| Crystal | $E_g$ (eV) |
|---|---|
| thallium indium diselenide (TlInSe2) | 1.21 |
| Zn5CdSe6 | 2.43 |